Laboratory data

Experiments find that Zr3Si2 (P4/mbm, powder) has a unit cell of a = 7.09 Å.

Experiment gives YbNiGe2 (Immm, 293 K) a unit cell of a = 4.093 Å, b = 8.428 Å, c = 15.751 Å, 16.98 Å³ per atom.

Experiments find that NiP3 (Im-3) has a unit cell of a = 7.819 Å.

Experiments find that CeErS3 (Pnma, 193 K) has a unit cell of a = 16.489 Å, b = 3.97 Å, c = 21.127 Å.

Experiment gives SrFe2As2 (I4/mmm) a unit cell of a = 3.929 Å, c = 12.317 Å.

Experiment gives LaCo2As2 (I4/mmm, 298 K) a unit cell of a = 4.044 Å, c = 10.52 Å, 17.21 Å³ per atom.

Experiment gives CsFe2F6 (Pnma, 298 K) a unit cell of a = 7.244 Å, b = 7.482 Å, c = 10.424 Å, 15.69 Å³ per atom.

Experiments find that ErTa7O19 (P-6c2, 100 K) has a unit cell of a = 6.197 Å, c = 19.861 Å.

Experiment gives KBiSCl2O4 (P212121, 293 K) a unit cell of a = 6.381 Å, b = 7.311 Å, c = 15.367 Å, 19.92 Å³ per atom.

Experiment gives BiBrO (P4/nmm, nanostructure) a unit cell of a = 3.918 Å, c = 8.09 Å.

Experiments find that Rb2TeBr3.5Cl2.5 (Fm-3m, 296 K) has a unit cell of a = 10.46 Å.

Experiment gives Na2Ca4YZrSi4O15F3 (P-1) a unit cell of 13.19 Å³ per atom.

Experiment gives BaV2SeO8 (Pnma, 296 K) a unit cell of a = 13.929 Å, b = 5.379 Å, c = 8.985 Å, 14.02 Å³ per atom.

Experiment gives U2Ni12As7 (P-6) a unit cell of a = 9.378 Å, c = 3.838 Å, 13.92 Å³ per atom.

Experiments find that LiV2O4 (Fd-3m, normal cubic spinel, 293 K) has a unit cell of a = 8.243 Å.

Experiment gives CaTiO3 (Pnma, powder) a unit cell of b = 7.646 Å.

Experiments find that ZnWO4 (P2/c, 293 K) has a unit cell of b = 5.716 Å.

Experiments find that Cu2MnSnSe4 (I-42m) has a unit cell of a = 5.766 Å.

Experiment gives BiCuSO (P4/nmm, powder) a unit cell of a = 3.867 Å, c = 8.546 Å.

Experiments find that TiNiSn (F-43m) has a unit cell of a = 5.941 Å, 17.47 Å³ per atom.

Experiment gives YbFeGe (C2/m, powder) a unit cell of a = 10.575 Å, b = 3.903 Å, c = 6.712 Å.

Experiment gives Sc2Ni2Sn (P4/mbm) a unit cell of a = 7.093 Å, c = 3.38 Å, 17.00 Å³ per atom.

Experiments find that PbVO3 (P4mm, powder, layered tetragonal perovskite) has a unit cell of a = 3.8 Å, c = 4.67 Å.

Experiment gives SnH12C4S2Cl2O2 (P21/c, 297 K) a unit cell of 13.26 Å³ per atom.

Experiments find that Sr4Mn2CoO9 (P321) has a unit cell of a = 9.585 Å, c = 7.827 Å, 12.97 Å³ per atom.

Experiment gives C5H5O2N3 (P-1, 298 K) a unit cell of 9.69 Å³ per atom.

Experiments find that NaB3H8 (Pmn21, 173 K) has a unit cell of a = 7.85 Å, b = 5.811 Å, c = 4.575 Å, 8.70 Å³ per atom.

Experiments find that CuH6C6Br2N4Cl2 (P21/c, 295 K) has a unit cell of 13.75 Å³ per atom.

Experiments find that YMnO3 (P63cm, powder, hexagonal ferroelectric, 293 K) has a unit cell of a = 6.142 Å, c = 11.401 Å.

Experiment gives LaSe (Fm-3m) a unit cell of a = 6.06 Å, 27.82 Å³ per atom.

Experiment gives Ca0.4Sr0.6TiGeO5 (P21/c, 298 K) a unit cell of b = 9 Å.

Experiments find that CdH6C3O6 (R-3, 298 K) has a unit cell of a = 17.035 Å, c = 12.393 Å, 10.82 Å³ per atom.